LiAsSe2 is a semiconductor whose energy gap is 1.06 eV.

The energy gap of Li2La2Ti3O10 (3.64 eV) is narrower than that of Li2GeTeO6 (4.65 eV).

Li2Pd3B has an energy gap of 0 eV. It is a metal.

Li2PbSiS4 has a 2.51 eV energy gap.

For LiI, Eg = 6.1 eV.